| Material | Band gap (eV) |
|---|---|
| Ca2Os2O7 | 0.24 |
| Ca2.5Sr0.5Ti2O7 | 3.9 |
| Ca3Ti2O7 | 3.94 |
| rubidium calcium trifluoride | 10.9 |